Ge₅Ir₃La₂ is a metallic conductor, and has no band gap.

For Cs₄GeP₄S₁₂, the band gap is around 3.1 eV.